Laboratory data

Experiment gives Er3Rh2In4 (P-6, powder) a unit cell of a = 7.812 Å, c = 3.702 Å.